KSc(SeO3)2 (E_g = 5.4 eV) is an insulator.

The conduction band of CaBi2Nb2O9 lies 3.46 eV above its valence band.

It takes 3.0 eV to lift an electron across the band gap of Cu0.11Li0.89GaO2.

What is the band gap of Gd2InSbO7? It is 2.9 eV.

The conduction band of Sr2InO3CuSe lies 1.88 eV above its valence band.

CsLa2Ti2NbO10 has a band gap of 3.85 eV.